The forbidden gap in Yb(MnSb)2 amounts to approximately 0.4 eV. The forbidden gap of BaMn2Sb2 is 0.41 eV. Dimanganese phosphide is a metallic conductor, and has no forbidden gap. Cu2MnGeS4's forbidden gap is 2.21 eV. Manganese monogermanide (MnGe) is a metal (E_g = 0 eV). How wide is the forbidden gap in manganese gallium selenide (MnGa2Se4)? It's 2.5 eV. Co2MnGa is metallic, so its forbidden gap is 0 eV. Manganese aluminum germanide is a metal, with no forbidden gap. Going from EuMn2P2 to AgMnO2, the forbidden gap rises from 0.68 eV to 1.43 eV.